Table 5. Band gap of some solids
Material	E_g (eV)
TaSSe	0
MnC₂(SN)₂	4.2
InTlSnS₄	1.8
Ce₂SiS₅	2.34